Energy gap
- CdBr2: 4.5 eV
- CdTeO3: 3.9 eV
- Cd: 0 eV
- ZnCd3O4: 2.8 eV
- Cd2Re2O7: 0 eV
- Cu2CdSnS4: 1.38 eV